Bandgap
- Mg2Ge0.8Si0.2: 0.71 eV
- Pb0.97Ge0.03Se: 0.25 eV